formula & method & value [1] \\
\hline
C10H8 (P21/c, 295 K): Ratio b/b0 of the unique-axis lattice constant at 50.7 GPa to its ambient value (6.0035 A); below 1 = contraction & experiment & 0.82 \\
Al2O3 (R-3c, 295 K): Ground-state g-factor, field parallel to c, of dilute Cr3+ (spin S = 3/2) on the Al site of Al2O3 at room temperature; the ion's full moment is g times S in Bohr magnetons & experiment & 1.9817 \\
SrTiO3 (Pm-3m, polycrystal): Landé g factor of the magnetic moment of Mn4+ on the Ti site, with 1% of Ti replaced by Mn & experiment & 1.997 \\
NaCl (Fm-3m, polycrystal, 300 K): Cell volume of rock-salt NaCl at 12.04 GPa and 300 K relative to that at ambient pressure, V/V0 (below 1 is contraction); pressure derived from simultaneously measured sound speeds and density & experiment & 0.7669 \\
FePt (P4/mmm, polycrystal, 295 K): Pressure derivative K' = dK/dP of the bulk modulus of L10 FePt at zero pressure (positive: stiffens under compression), from a third-order Birch-Murnaghan fit (K0 = 231 GPa) up to 72.8 GPa at room temperature & experiment & 4.5 \\
Mn3Pt (Pm-3m): Axial ratio c/a of the chemical cell from the slight tetragonal distortion that sets in at the Néel temperature (475 K) with the collinear antiferromagnetic F order (doubled cell, one third of Mn not ordered); 1 is cubic & experiment & 0.9985 \\
Na (Im-3m, 298 K): Thermodynamic Grüneisen parameter (dimensionless, not the expansion coefficient) of bcc sodium at 298 K under a hydrostatic pressure of 25 kbar, down from 1.21 at zero pressure & experiment & 0.94 \\
ZnGeAs2 (I-42d, polycrystal): Effective electron g factor of dilute Mn in ZnGeAs2, whose resonance pattern with Mn on 0.3% of the Zn sites (not Ge sites) shows high-spin Mn2+ with S = 5/2 & experiment & 1.9972 \\
BaTiO3 (P4mm, polycrystal, 97% dense): Tetragonal axial ratio c/a with 30% of Ba replaced by Sr, down from 1.0060 in undoped BaTiO3 & experiment & 1.0024 \\
C (Fd-3m, diamond): B0' from ultrasound under pressure & experiment & 4 \\
Au (Fm-3m, film, 30 nm): Gauge factor (ΔR/R)/ε of a 30 nm evaporated gold film strained along one in-plane direction (uniaxial, not biaxial) by bending its silicon cantilever. It is the fractional change in resistance per unit strain, positive when tension raises the resistance, and includes the change of the film's shape as well as of its resistivity & experiment & 2.6 \\
RbTaO3 (Amm2, powder): Relative permittivity of the tetragonal P4mm perovskite phase on its plateau at 100-200 K, 1 MHz (approximate; the orthorhombic Amm2 phase of the same ceramic gives 200 at 5 K) & experiment & 700 \\